## HgS (P3121, powder): Upper pressure boundary of the cinnabar-to-rocksalt transition of HgS, as the 0 degC intercept of a linear fit over 300-623 K; the boundary falls by 0.014 GPa per degC of heating
Experimental results
value: 23.84 GPa

## PbTe (Pnma, powder, orthorhombic Pnma to CsCl-type, 293 K): onset of Pnma to CsCl-type (Pm-3m) transition
Experimental results
value: 14.28 GPa

## Co3C (Pnma): Resistance of the Co3C unit-cell volume to all-round (not uniaxial) pressure, B0 = -V dP/dV at zero pressure; positive means the cell shrinks as pressure rises. Second-order Birch-Murnaghan fit (B0' fixed at 4) to cell volumes measured on decompression from 10.7 to 1.1 GPa
Experimental results
value: 237 GPa

## CuWO4 (P-1, 295 K): Pressure at which triclinic (P-1) CuWO4 transforms on compression to the monoclinic wolframite-type (P2/c) phase at room temperature
Experimental results
value: 10 GPa